Sr2SnSe3F2 has a 2.24 eV band gap.

The band gap in Sr3Sc2Ag2Se2O5 amounts to around 2.4 eV.

HfS1.2Se0.8 possesses a band gap of about 1.66 eV.

How wide is the band gap in Rb4GeP4Se12? It's approximately 2.0 eV.